The accepted value for the band gap of Zn0.05Cd0.95S is 2.48 eV.

Tl3SbS3's band gap is 1.8 eV.

Ag2SrGeS4 is a semiconductor with a band gap of 1.73 eV.

The accepted value for the band gap of Li2NiSn3S8 is approximately 1.35 eV.

Consider CdGa2S2Se2, which has a band gap of around 2.67 eV.

HgTlS2 has a band gap of 1.28 eV.

BaCu3GaS4 (E_g = 2.2 eV) is a semiconductor.

Tungsten(IV) sulfide is a semiconductor whose band gap is about 1.35 eV.

SnS0.1Se0.9 has a band gap of 0.86 eV.

Dilanthanum trisulfide (La2S3) is a semiconductor. Its band gap is approximately 2.8 eV.